| Material | E_g (eV) |
|---|---|
| In₃As₂P | 0.7 |
| In0.93Ga0.07As | 0.48 |